Bi₁₂GeO₂₀ possesses a band gap of 3.25 eV.

Bi₂OS₂ has a band gap of approximately 0.99 eV.

CaFeOS and Pb₅Ge₃O₁₁ have band gaps of 1.43 and 3.2 eV, respectively.

With a band gap of 2.24 eV, V₂O₅ is a semiconductor.

BaMoO₄ is a wide-gap material with a band gap of about 4.43 eV.

SrCuO₂ exhibits a band gap of approximately 1.42 eV.

The accepted value for the band gap of Na₂Ti₆O₁₃ is around 3.5 eV.

Ag₂Ta₄O₁₁ is a wide-gap material with a band gap of 3.9 eV.

Ga₄B₂O₉ has a band gap of around 4.46 eV.